For ZnMoO4, the energy gap is 3.22 eV.

The accepted value for the energy gap of K10Zn4Ge4S17 is around 3.34 eV.

RbZn2BBr2O3 is characterized by an energy gap of 5.79 eV.

The energy gap in ZnSc2Se4 amounts to around 1.35 eV.